Consider calcium thioaluminate, which has a band gap of 4.63 eV. Lithium aluminide has a band gap of 0 eV. It is a metal. SrAlSi is a metal, with no band gap. How wide is the band gap in alane? It's 3.72 eV. For vanadium trialuminide, the band gap is zero. How wide is the band gap in FeGa2.634Al0.366? It's 0.4 eV. Trinickel aluminide is metallic, so its band gap is 0 eV. Barium thioaluminate (BaAl2S4) is characterized by a band gap of 4.1 eV. Gadolinium orthoaluminate (GdAlO3)'s band gap is about 7.08 eV. Al1.04In0.96P2 has a band gap of about 2.3 eV.